Values from experiment

By experiment, one obtains for TiAs (P63/mmc, powder) a unit cell of a = 3.64 Å, c = 12.06 Å.
Measurements on Yb2PdGe6 (Cmce) yield a unit cell of a = 8.143 Å.
By experiment, one obtains for EuPd2P2 (I4/mmm, powder) a unit cell of c = 9.74 Å.
Measurements on Co2Ni (Fm-3m) yield a unit cell of a = 3.544 Å.
Measurements on LaFeTeO6 (P-3, powder) yield a unit cell of c = 10.36 Å.
Measurements on LuNi4Sn (F-43m) yield a unit cell of a = 6.981 Å, 14.18 Å³ per atom.
By experiment, one obtains for C11H7 (P-1, 103 K) a unit cell of 9.61 Å³ per atom.
By experiment, one obtains for AlP3N3Cl9 (Pmn21, 100 K) a unit cell of a = 11.997 Å, b = 11.711 Å, c = 10.777 Å, 23.66 Å³ per atom.
Measurements on Ca2ThSi8O20 (I422) yield a unit cell of a = 7.483 Å, c = 14.893 Å, 13.45 Å³ per atom.
Measurements on K2AlH2OF5 (P21/m) yield a unit cell of 12.70 Å³ per atom.
Measurements on Li2NiO2F (Fm-3m) yield a unit cell of a = 4.075 Å.
Measurements on Sn3.07Se4.93S1.00 (P-3m1) yield a unit cell of c = 6.08 Å.
By experiment, one obtains for KInH8C4O12 (I41/a) a unit cell of a = 11.055 Å, c = 8.973 Å, 10.54 Å³ per atom.
Measurements on KAgN2O6 (P21/c) yield a unit cell of 14.08 Å³ per atom.
By experiment, one obtains for C10H20N6NiO8S2 (P-1, 293 K) a unit cell of a = 6.389 Å, b = 8.488 Å, c = 8.948 Å.
Measurements on Ba6Fe8S15 (I4/m) yield a unit cell of a = 11.408 Å, c = 10.256 Å, 23.01 Å³ per atom.